Ti2InC is a metallic conductor, and has no energy gap. With an energy gap of about 2.38 eV, TlInGe2Se6 is a semiconductor. CuInSe2 is a semiconductor. Its energy gap is around 1.02 eV. Another example is Ba2YInTe5, with an energy gap of around 1.36 eV. In3Sn is a metallic conductor, and has no energy gap. The valence and conduction bands of InAs0.76P0.24 are separated by approximately 0.61 eV.